The bandgap is 3.41 eV for NaLiZnS2, 2.0 eV for Ag2MnSnS4, 3.9 eV for ZnBaOS and 2.4 eV for Pb3P2S8.